Chromium(II) telluride has an energy gap of 0 eV. It is a metal. Another example is K2ZnTe2, with an energy gap of about 3.0 eV. It takes 3.3 eV to lift an electron across the energy gap of rubidium telluride (Rb2Te). Consider Mg3Pb3TeP2O14, which has an energy gap of around 4.96 eV. With an energy gap of about 2.13 eV, Ba5In4Te4S7 is a semiconductor. Dithallium tritelluride is a semiconductor. Its energy gap is 0.7 eV.